PbBi₄Te₇ has a band gap of 0.2 eV. The valence and conduction bands of Li₂PbSiS₄ are separated by 2.51 eV. Going from PbSe0.5Te0.5 to Na₆Pb₃(PS₄)₄, the band gap rises from 0.3 eV to 2.7 eV. RbPb₂Cl₂Br₃ has a 3.62 eV band gap. Pb₂As₂S₅'s band gap is 1.64 eV. What is the band gap of Pb₃Ca? It has none, as it is a metal. Consider KPb₂C₂O₆F, which has a band gap of 3.9 eV. For AuPb₂, the band gap is zero. PbBi₂O₆ ($E_g$ = 1.92 eV) is a semiconductor.